Some typical values of the band gap are 0 eV for Nb₂Ru₃, 0 eV for Pb2Ru2O6.5, 1.38 eV for RuS1.96, 0 eV for B₂Ru₃Th, 0 eV for Mo0.5Ru0.5 and 0.42 eV for RuGa₂.